Values from experiment

- CoNiCrFe (Fm-3m, face-centred cubic solid solution, 300 K): stacking fault energy from TEM: value (experimental) 27 mJ/m^2
- GaP (F-43m, film): Energy cost per area of an intrinsic stacking fault in zinc-blende GaP, i.e. a local switch of two (111) bilayers to wurtzite-type stacking (positive: zinc blende is lower in energy; +/- 2). A planar-fault energy, not a bulk transition enthalpy: value (experimental) 43.4 mJ/m^2
- CrCoNi (Fm-3m, face-centred cubic solid solution): stacking fault energy of fcc CrCoNi, quoted from earlier experiment: value (experimental) 13.3 mJ/m^2